Energy gap
- ZrGeTe: 0 eV
- beryllium telluride (BeTe): 2.8 eV
- caesium bismuth telluride: 0.1 eV
- CsZnDyTe3: 2.12 eV
- Sb1.97Cr0.03Te3: 0.17 eV
- Ba3Ge2O4Te3: 2.08 eV